Gap
- Rb6(PS5)(P2S10): 2.3 eV
- RbGaGeS4: 3.26 eV
- Gd2SO2: 4.6 eV
- Y6Si2.5S14: 2.4 eV
- Li2SrSiS4: 3.94 eV
- Cu3AsS3: 1.0 eV